KHgSbSe3 has a bandgap of 1.85 eV. For AgFeSe2, Eg = 0.23 eV. Going from Bi2Te2Se to SnS0.3Se0.7, the bandgap rises from 0.3 eV to 0.91 eV. BaFe1.79Se3 exhibits a bandgap of approximately 0.3 eV. Take the bandgap of Pb2Nb2Se4O15 to be about 3.15 eV.